Values from experiment

formula & method & unit cell \\
\hline
GdRh3C0.75B0.25 (Pm-3m, 300 K) & experiment & a = 4.15 Å \\
Cu2H5C6N5 (P21/c, 100 K) & experiment & 11.7 Å³ per atom \\
C3H6O3N8 (P21/c, 150 K) & experiment & 9.2 Å³ per atom \\
Y2Si3Rh (P63/mmc) & experiment & a = 8.09 Å, c = 7.83 Å \\
YTiCo11 (I4/mmm) & experiment & a = 8.37 Å, c = 4.71 Å \\
SrPd2Si2 (I4/mmm) & experiment & a = 4.31 Å \\
PtBr3 (R-3) & experiment & a = 22.32 Å, c = 9.03 Å, 27.1 Å³ per atom \\
CaFe4As3 (Pnma, 80 K) & experiment & a = 11.87 Å, b = 3.73 Å, c = 11.56 Å, 16.0 Å³ per atom \\
KH10C5S2NO2 (P21/c, 290 K) & experiment & 10.7 Å³ per atom \\
TmCuSi (P63/mmc) & experiment & a = 4.13 Å, c = 7.17 Å, 17.7 Å³ per atom \\
TlInS2 (R-3m) & experiment & a = 3.82 Å, c = 22.23 Å, 23.4 Å³ per atom \\
NaGd0.8Yb0.18Er0.02F4 (P-6, doped, hexagonal beta phase, 298 K) & experiment & a = 6.01 Å, c = 3.59 Å \\
Ag2Mo2O7 (P-1) & experiment & 13.4 Å³ per atom \\
Mg (P63/mmc, powder, hcp, 300 K) & experiment & a = 3.21 Å, c = 5.21 Å \\
AsS (P21/c, 293 K) & experiment & 24.9 Å³ per atom \\
CH7N7O4 (P-1, 293 K) & experiment & a = 7.1 Å \\